Pr5Si3
Energy gap: 0 eV

PrSF
Energy gap: 2.6 eV

praseodymium (Pr)
Energy gap: 0 eV

PrRh2Si2
Energy gap: 0 eV